Reported measurements

Experiments find that U2SN2O10 (Cmce) has a unit cell of a = 14.252 Å, b = 8.775 Å, c = 17.186 Å, 17.91 Å³ per atom.
Experiments find that Gd0.94Eu0.06VO4 (I41/amd) has a unit cell of a = 7.209 Å, c = 6.345 Å.
Experiments find that Zr3Al4C6 (R3m) has a unit cell of a = 3.318 Å, c = 48.977 Å, 11.97 Å³ per atom.
Experiments find that K2LiH6N3 (P42/m) has a unit cell of a = 6.872 Å, c = 11.706 Å, 11.52 Å³ per atom.
Experiments find that Li2MnO3 (C2/c) has a unit cell of 8.30 Å³ per atom.
Experiment gives LaSb3O9 (P21/m, 293 K) a unit cell of 13.25 Å³ per atom.
Experiment gives Cs2V2H2O7 (Pbcm) a unit cell of a = 5.774 Å, b = 18.233 Å, c = 8.905 Å, 18.03 Å³ per atom.
Experiment gives Al1.977Fe0.028Si0.995O5 (Pnma, 300 K) a unit cell of a = 7.678 Å.
Experiments find that YAgGa (Imma) has a unit cell of a = 4.526 Å, b = 7.066 Å, c = 7.804 Å.
Experiments find that Tm3TaO7 (Fm-3m, 295 K) has a unit cell of a = 5.214 Å.
Experiments find that Dy3TaO7 (Cmcm, powder) has a unit cell of a = 7.438 Å, b = 10.521 Å, c = 7.488 Å.
Experiments find that Ca3.35Tb0.65Bi3 (I-43d, cubic anti-Th3P4, 200 K) has a unit cell of a = 9.571 Å.